The bandgap is 5.25 eV for Ba3Si6O12N2, 0 eV for La3Ni2B2N3, 4.96 eV for Ca2Si5N8, 1.7 eV for Th3N4, 3.3 eV for LiMgN and 3.35 eV for LaHfO2N.